composition & method & elastic constant C33 [GPa] \\
\hline
NaAl(SiO3)2 (C2/c) & experiment & 282 \\
RbNiCl3 (P63/mmc, at room temperature, by Brillouin scattering) & experiment & 54.2 \\
Ti (P6/mmm, 300 K) & experiment & 228.4 \\
URu2Si2 (I4/mmm, ThCr2Si2-type body-centered tetragonal) & experiment & 313 \\
FeF2 (P42/mnm, 298 K) & experiment & 173.2 \\
Al0.86Sc0.14N (P63mc) & experiment & 305 \\
Mg0.063Zr0.063Al0.874N (P63mc, wurtzite, 300 K) & experiment & 316.7 \\
CsNiCl3 (P63/mmc, 295 K) & experiment & 62.5 \\
InPS4 (I-4) & experiment & 40.56 \\
YMnO3 (P63cm, hexagonal, 4 K) & experiment & 298 \\
WC (P-6m2) & experiment & 972 \\
Ti3Al (P63/mmc) & experiment & 218.7 \\
Bi (R-3m, 300 K) & experiment & 38.1 \\